EuNbO4 is characterized by an energy gap of 4.73 eV. Mn2O3 is a narrow-gap material whose energy gap is 0.45 eV. The energy gap of SrAl2O4 is about 6.5 eV. Ag2MoO4 is a wide-gap material with an energy gap of 3.38 eV.